Band-gap energy
- HgIBr: 2.7 eV
- RbHgSbSe3: 1.75 eV
- HgGaInS4: 2.41 eV
- HgS: 2.0 eV
- Cd0.245Hg0.755Te: 0.14 eV
- Hg3K: 0 eV
- Hg3Te2I2: 1.93 eV
- Cs2Hg6S7: 1.63 eV
- HgIn2S4: 2.0 eV
- InHg: 0 eV